Table 3. Bandgap of some solids
Material	E_g (eV)
RuS1.92	1.29
dithallium pentasulfide	1.5
Rb2Au2Cd2S4	2.81
Ba2SnS3F2	3.21